{"formula": "CrCl3 (P3212, film, 3 layers): Néel temperature (approximate) of a three-layer CrCl3 sheet: in-plane ferromagnetic layers coupled antiferromagnetically", "source": "measured", "value [K]": 17}
{"formula": "SbSI (Pnma): Approximate ferroelectric Curie temperature of SbSI, below which paraelectric Pnma turns into polar Pna21", "source": "measured", "value [K]": 300}
{"formula": "PbF2 (Fm-3m): Temperature at which orthorhombic Pnma α-PbF2, the form stable at ambient conditions, transforms to cubic fluorite β-PbF2 on heating at ambient pressure (±1 K); the reverse change is not seen on cooling", "source": "measured", "value [K]": 583}
{"formula": "CrGaCo2 (Fm-3m, polycrystal): Ferromagnetic Curie temperature of undoped L21 Co2CrGa, the x = 0 reference of the Co2(Cr1-xFex)Ga series", "source": "measured", "value [K]": 495}
{"formula": "SnO (P4/nmm, powder): Curie-Weiss temperature theta of the Fe spins in SnO with 5% of Sn nominally replaced by Fe (4.54% by PIXE, Fe3+ by Mossbauer), from chi = chi0 + C/(T + theta); positive theta means antiferromagnetic Fe-Fe interaction. The sample stays paramagnetic, so this is not an ordering temperature", "source": "measured", "value [K]": 3}
{"formula": "CrAgSe2 (R3m, powder): Fall in the Ag-site order-disorder (superionic, R3m to R-3m) transition temperature of AgCrSe2 when 3% of the Ag is replaced by Cu (the solubility limit), from 479 K in the undoped compound; approximate, positive means the transition is lower with Cu", "source": "measured", "value [K]": 10}
{"formula": "MnTe2 (Pa-3, powder): Antiferromagnetic Néel temperature of unstrained MnTe2 at ambient pressure, the reference point of a hydrostatic pressure series", "source": "measured", "value [K]": 88}
{"formula": "CrAgSe2 (R3m): Curie-Weiss temperature from the paramagnetic susceptibility above 150 K (positive means that the summed Cr-Cr exchange is ferromagnetic, although the ground state is antiferromagnetic)", "source": "measured", "value [K]": 75}
{"formula": "CuGeO3 (Pmma): Néel temperature (long-range antiferromagnetic order coexisting with spin-Peierls dimerisation, approximate) with 0.7% of Ge replaced by Si", "source": "measured", "value [K]": 4}
{"formula": "InCuTe2 (I-42d, powder): Cation order-disorder temperature of CuInTe2 on heating: the chalcopyrite (I-42d) Cu/In order is lost to a cation-disordered phase (not to CuAu-type P-4m2 order), below melting at 1051 K", "source": "measured", "value [K]": 942}
{"formula": "CsCoCl3 (P63/mmc, powder): Upper Neel temperature TN1 (onset of the partially disordered antiferromagnetic phase of the Ising chains on cooling) of CsCoCl3 with about 1% of the Co replaced by 57Fe; uncertainty 0.3 K", "source": "measured", "value [K]": 21.1}
{"formula": "Fe2B (I4/mcm): Ferromagnetic Curie temperature of unsubstituted Fe2B (x = 0), from which it falls monotonically with Co content x in (Fe1-xCox)2B", "source": "measured", "value [K]": 1015}